The accepted value for the gap of AuTeI is 0.9 eV. The conduction band of MnZnTe₂ lies 2.0 eV above its valence band. CsCdTmTe₃ is characterized by a gap of about 2.01 eV. NbTe₄ is a metal (E_g = 0 eV). Another example is Sm₂Te₃, with a gap of 0.7 eV. For PtBiTe, the gap is zero.